SmCo9Si4 is a metal, with no band gap. Cu2.07Zn1.06Ge0.86Si0.10Se4 has a 1.36 eV band gap.